Table 2. Forbidden gap of some solids
Material	Eg (eV)
InSb	0.17
AgSb0.3Bi2.7S5	0.6
Cs3Sb2Cl9	3.0
BaOs4Sb12	0
MgAgSb	0.16
Sb2Se1.5Te1.5	0.09